Reported measurements

- K6CdO4 (P63mc): unit cell (measured) a = 8.674 Å
- Mn9Sb8Cl10O16 (P21, 293 K): unit cell (measured) 17.90 Å³ per atom
- Ba4Cl6O (P63mc): unit cell (measured) a = 9.97 Å, c = 7.49 Å, 29.31 Å³ per atom
- InRe3C14I2O14 (P-1): unit cell (measured) 19.06 Å³ per atom
- LiZnN (F-43m): unit cell (measured) a = 4.9 Å
- YRh3B (Pm-3m, polycrystal): unit cell (measured) a = 4.163 Å
- FePt (P4/mmm): unit cell (measured) a = 2.722 Å, c = 3.7 Å
- SrAl2B2O7 (R32): unit cell (measured) a = 4.904 Å, c = 23.935 Å, 13.84 Å³ per atom
- HfPd3 (P63/mmc): unit cell (measured) a = 5.595 Å, c = 9.192 Å, 15.57 Å³ per atom
- Rb2Hg2PdCl8 (C2/m): unit cell (measured) c = 9.846 Å
- KAlS2O8 (P321): unit cell (measured) a = 4.706 Å, c = 7.96 Å, 12.72 Å³ per atom
- YbAgSn (P-6m2): unit cell (measured) a = 4.792 Å, c = 10.873 Å
- ZnWO4 (P2/c): unit cell (measured) 11.03 Å³ per atom
- Fe3WC14S2O14 (C2/m): unit cell (measured) 16.29 Å³ per atom
- C17H20CuFe3NO9Te (P-1, 298 K): unit cell (measured) 11.62 Å³ per atom
- ThAsSe (P4/nmm, 295 K): unit cell (measured) a = 4.084 Å, c = 8.578 Å
- Au5Sn (R3, trigonal): unit cell (measured) a = 5.092 Å, c = 14.333 Å
- YbSnPd2 (Fm-3m): unit cell (measured) a = 6.555 Å, 17.60 Å³ per atom
- Li6.67Sn2 (Cmmm, 200 K): unit cell (measured) a = 9.788 Å, b = 13.842 Å, c = 4.733 Å
- C14H18Br2I2N2 (P-1, 120 K): unit cell (measured) a = 7.578 Å, b = 8.261 Å, c = 8.58 Å
- BaCu1.3Ga0.7P2 (I4/mmm): unit cell (measured) a = 3.957 Å, c = 13.057 Å
- Re0.025W0.975O3 (P21/c): unit cell (measured) a = 7.316 Å, b = 7.513 Å
- Na2CuC4O4N6H6 (P2/c, 150 K): unit cell (measured) 11.10 Å³ per atom
- CoAg3(CN)6 (P-31m, powder): unit cell (measured) a = 7.025 Å, c = 7.102 Å
- TbI3O9 (P21/c): unit cell (measured) 15.23 Å³ per atom
- Ca(P3Os)4 (Im-3, powder): unit cell (measured) a = 8.084 Å
- LiMn2O4 (Fd-3m): unit cell (measured) a = 8.236 Å, 9.98 Å³ per atom
- FeH4Ru2C6Cl6O8 (P21/c, 120 K): unit cell (measured) 17.20 Å³ per atom
- Fe2.57Al0.22O4 (Fd-3m): unit cell (measured) a = 8.349 Å
- ZnGeN2 (Pna21, powder): unit cell (measured) a = 5.45 Å
- Tb2GeB2O8 (Pbcn, 293 K): unit cell (measured) a = 13.484 Å, b = 4.411 Å, c = 9.264 Å, 10.60 Å³ per atom
- Tm2In (P63/mmc, powder): unit cell (measured) a = 5.274 Å, c = 6.621 Å